Consider SnS0.34Se1.66, which has a bandgap of about 1.41 eV. La2Se3 is a semiconductor. Its bandgap is 2.3 eV. How wide is the bandgap in AgAlGeSe4? It's around 2.02 eV. ZnCd2Se3 possesses a bandgap of 1.99 eV. Cu1.96Zn0.99Ge0.28Si0.74Se4 is characterized by a bandgap of approximately 1.86 eV. The conduction band of Nb3Se5Cl7 lies about 1.49 eV above its valence band.